Y0.667Cu3Ti4O12 possesses a band gap of 1.8 eV. Take the band gap of Y3Si5N9O to be about 4.0 eV. For Y5Ge3, the band gap is zero. Xe is an insulator with a band gap of about 9.3 eV. NaFe(WO4)2 possesses a band gap of 2.3 eV. Sr2NiWO6 possesses a band gap of approximately 3.17 eV. Li4WO5 is characterized by a band gap of about 4.0 eV. CsLi0.2W1.8O6 exhibits a band gap of 3.5 eV. MoWC2 is a metallic conductor, and has no band gap. Zn3WN4 is characterized by a band gap of 4.0 eV.